NdCuO2 is a wide-gap material with a band gap of 3.14 eV. The band gap of TmVO4 (3.7 eV) is narrower than that of TbTaO4 (4.0 eV). Consider V2Zn3O8, which has a band gap of 2.96 eV. PbVO2(SeO3)F possesses a band gap of approximately 2.69 eV. Cd2Os2O7 is known to have a band gap of approximately 0.08 eV. ThSeO has a 1.65 eV band gap. Lu3Ga5O12 is an insulator with a band gap of 5.53 eV. It takes 1.76 eV to lift an electron across the band gap of SrPbO3. C24H26N2O2S2 has a 2.74 eV band gap.